Experimental results

[experimental] Ba2YBiO6 (Fm-3m): unit cell = a = 8.568 Å, 15.73 Å³ per atom
[experimental] Mg2Co12P7 (P-6): unit cell = a = 9.012 Å, c = 3.504 Å
[experimental] Ni (Fm-3m, film): unit cell = a = 3.516 Å
[experimental] Cu3TePbO7 (Pnma): unit cell = a = 10.488 Å, b = 6.353 Å, c = 8.813 Å, 12.23 Å³ per atom
[experimental] BaClF (P4/nmm): unit cell = c = 7.225 Å
[experimental] GdCo3.5Ni1.5 (P6/mmm): unit cell = a = 4.957 Å, c = 3.979 Å
[experimental] InRh (Pm-3m): unit cell = a = 3.196 Å
[experimental] Cs2Li2SiO4 (P-1, powder): unit cell = a = 5.581 Å
[experimental] C14H24F4N4Ti (P-1, 203 K): unit cell = 8.88 Å³ per atom
[experimental] ErAgSe2 (P212121): unit cell = a = 4.17 Å, b = 6.87 Å, c = 13.79 Å, 24.69 Å³ per atom
[experimental] Ca0.98Mn0.87Mg0.10Zn0.05SiO4 (Pnma, 298 K): unit cell = b = 6.488 Å
[experimental] NiH12SO10 (P41212): unit cell = a = 6.783 Å, c = 18.288 Å, 8.76 Å³ per atom